NiPS3 has a band gap of around 1.6 eV. Another example is CuGa0.95In0.05S2, with a band gap of 2.41 eV. K2Hg6S7 is a semiconductor whose band gap is about 1.51 eV. Zn3GaInS6's band gap is 3.26 eV.